Al₂SiO₅
Band gap: 9.4 eV

ThIrSi
Band gap: 0 eV

Fe₅SiB₂
Band gap: 0 eV

Ta₂Si
Band gap: 0 eV